Y6Si2.5S14 is a semiconductor with a band gap of 2.4 eV. Cu2ZnSn0.5Si0.5S4 is a semiconductor. Its band gap is 1.7 eV. The band gap in Cu₂ZnSiS₄ amounts to approximately 3.04 eV. Mn₁₅Si₂₆ (E_g = 0.7 eV) is a semiconductor. For FeSi₂, E_g = 0.85 eV. Mg₂Si has a 0.78 eV band gap. CaGaSi has no band gap: it is a metal. Cu₂ZnSiTe₄ (E_g = 1.47 eV) is a semiconductor. CePtSi₃ has a band gap of 0 eV. It is a metal. Take the band gap of Ir₃Si₅ to be about 1.2 eV.